{"formula": "CuSeO3 (P21/c, by magnetic susceptibility, on a single crystal)", "source": "lab-measured", "Néel temperature [K]": 8}
{"formula": "Fe3BO6 (Pnma)", "source": "lab-measured", "Néel temperature [K]": 508}